Cd3PCl3 and SrBiClO2 have band gaps of 2.7 and 3.5 eV, respectively.

Cs2SnCl2.68Br3.32 is a wide-gap material. Its band gap is around 3.55 eV.

K2SbF2Cl3 possesses a band gap of 4.01 eV.